CrBr3 (R-3, film, 1 layer): Ferromagnetic ordering (Curie) temperature of a CrBr3 monolayer, taken where the hysteresis disappears (bulk quoted as 37 K) | measured | value 27 K
SiNi (Pnma, polycrystal): Melting temperature of NiSi at a pressure of 11.9 ± 1.7 GPa, near the high-pressure end of the MnP-type liquidus, pressure read after heating (±103 K; the source takes 1275 K at ambient pressure) | measured | value 1565 K